The gap in VS₄ amounts to 1.0 eV.

The gap in YbV₂BiO₈ amounts to 2.6 eV.